Lu2EuSe4
Band-gap energy: 1.7 eV

Cu3SbSe4
Band-gap energy: 0.31 eV